GaAs0.25Sb0.75 is a semiconductor with a band gap of 0.68 eV. In3GaAs4 possesses a band gap of 0.57 eV. Zinc diarsenide (ZnAs2) is a semiconductor with a band gap of approximately 0.92 eV. What is the band gap of KFe2As2? It has none, as it is a metal. Uranium arsenide is a metal, with no band gap. How wide is the band gap in IrSi3As3? It's 1.2 eV. Iron diarsenide (FeAs2) (Eg = 0.2 eV) is a narrow-gap material. Going from cadmium silicon diarsenide (CdSiAs2) to Tl3AsS4, the band gap rises from 1.55 eV to 1.8 eV. GaAs0.2Sb0.8's band gap is 0.68 eV.